UIr₃
Gap: 0 eV

Ir₃Lu
Gap: 0 eV

Ge₇Ir₃
Gap: 0 eV

IrSe₂
Gap: 1.0 eV

Nb0.6Ir0.4
Gap: 0 eV

LaIrP
Gap: 0 eV

Ir₅Th
Gap: 0 eV

Bi₂Ir
Gap: 0 eV

Sr₃Ir₄Sn₁₃
Gap: 0 eV

Ir₂Y
Gap: 0 eV